| formula | value [eV], lab-measured |
|---|---|
| C (Fd-3m): Photon energy of the zero-phonon line of the GR1 band, the internal optical excitation of the neutral carbon vacancy in diamond | 1.67 |
| CdO (Fm-3m, film): Widest optical gap reached on Sc doping of CdO films, in a series measured from 0 to 6.4 at.% Sc; it rises from 2.7 eV undoped by Burstein-Moss band filling (the text does not say which Sc content gives the maximum) | 3.4 |
| V2O5 (Pmmn, nanostructure): Approximate height of the occupied oxygen-vacancy gap-state photoemission peak above the valence band maximum in thermally reduced V2O5; positive means above the valence band maximum; vacancy site not resolved | 1 |
| GaP (F-43m, 80 K): Valence-band tetragonal shear deformation potential b of GaP (Pikus-Bir sign convention, tensile strain positive; uncertainty 0.15 eV). Under (001) biaxial strain the valence-band top splits by 2|b| times |e_zz - e_xx|. Derived from the splitting of the indirect absorption edge under uniaxial compression at 80 K, using estimated elastic compliances, not from a biaxially strained sample | -1.3 |
| Si (Fd-3m): Donor level of dilute interstitial (not substitutional) Mo in silicon, height above the valence band edge, by DLTS and optical DLTS | 0.31 |
| Si (Fd-3m): Activation energy for diffusion of Cd in Si, taken as a sign that Cd is substitutional (an Arrhenius energy of diffusion, not an enthalpy of solution) | 3.9 |
| BN (R3m, 8 K): Photon energy of the zero-phonon emission line that trace carbon introduces inside the band gap of rhombohedral BN, at 8 K. It is assigned to an internal transition of the substitutional carbon dimer (C on neighbouring B and N sites), not to a lone C on an N site, and is not the host's gap; carbon content low and not measured | 4.1442 |
| GaP (F-43m, film): Bowing parameter c of the direct (Γ) band gap of GaP1-xSbx, fitted over the whole composition range; positive means the gap lies c·x(1-x) below the straight line between GaP and GaSb | 3.11 |
| Fe (Im-3m, polycrystal): Interaction (binding) energy of a pair of Al atoms in bcc iron with 4 at.% Al, from Mossbauer neighbour counts frozen in at about 700 K (positive means the Al atoms repel; uncertainty 0.0022) | 0.0281 |
| SiO2 (P42/mnm): Intrinsic optical absorption threshold of rutile-type SiO2 (stishovite), before the change to quartz. The same work puts the threshold lower in the tetrahedral forms: near 8.6 eV at 293 K for coesite, which matches alpha-quartz within error | 8.75 |
| ZnTe (F-43m): Band-anticrossing coupling constant C between the localized Se level and the conduction band in Te-rich ZnTe1-xSex (the coupling is C*sqrt(x) and pushes the conduction band edge down), fitted to the measured composition and pressure dependence of the gap | 1 |
| AgBr (Fm-3m): Formation energy of AgBr's dominant intrinsic defect, the silver Frenkel pair (one Ag vacancy plus one Ag interstitial); positive means it costs energy | 1.2 |